| Compound | E_g (eV) |
|---|---|
| LiEuPSe₄ | 2.0 |
| Eu | 0 |